Some typical values of the bandgap are 0 eV for La₃Rh₄Sn₁₃ and 1.6 eV for In₄SnSe₄.